With a band gap of about 1.6 eV, Ba3Ta2Se9 is a semiconductor.

Ba2ZrTiO6 exhibits a band gap of 3.3 eV.

Another example is BaGa2GeSe6, with a band gap of about 2.22 eV.

Ag2BaGeSe4 has a band gap of 1.57 eV.

BaBrF is known to have a band gap of 8.3 eV.

Ba2SnS5 exhibits a band gap of 2.38 eV.

How wide is the band gap in LiBa2InS4? It's around 3.05 eV.

The valence and conduction bands of Ba2YInSe5 are separated by about 2.31 eV.

BaNb2P2O11 exhibits a band gap of 3.55 eV.

E_g(Ba3Sc2Ag2Se2O5) = 2.58 eV.